$E_g$(Cu3YTe3) = 0.72 eV.

For CuSnCrS4, $E_g$ = 0.9 eV.

How wide is the bandgap in LaOCuSe? It's 2.8 eV.

What is the bandgap of Cu2Lu? It has none, as it is a metal.

Take the bandgap of CuGaTe2 to be 1.23 eV.

Cu2Sn3S7 has a 0.93 eV bandgap.

Another example is EuCu2SiS4, with a bandgap of 2.36 eV.

Sr2ZnCu2(SO)2 possesses a bandgap of 2.7 eV.

How wide is the bandgap in CuTaN2? It's 1.5 eV.

CsCuS6 has a 2.2 eV bandgap.